Si3(BiO3)4 is known to have a band gap of about 4.35 eV.

For LaRhSi2, the band gap is zero.

What is the band gap of SiZr3? It has none, as it is a metal.

Na6Si3S8O is known to have a band gap of about 3.57 eV.